KGaSnS₄ (E_g = 2.1 eV) is a semiconductor.

The bandgap is 2.18 eV in Li₂BaSnSe₄, against 1.94 eV in Cu2ZnSn0.5Ge0.5S4.

The bandgap of Tl₂SnTe₅ is 0.25 eV.

The accepted value for the bandgap of Tl₄Sn₅S₁₂ is 1.51 eV.

E_g(cadmium metastannate (CdSnO₃)) = 3.0 eV.